{"formula": "Ag (Fm-3m): Initial slope of the melting temperature of silver with pressure, dTm/dP (positive: the melting point rises, linearly up to about 40 kbar), not corrected for the effect of pressure on the thermocouple emf; uncertainty 0.27 K/kbar", "source": "experimental", "value [K/kbar]": 5.87}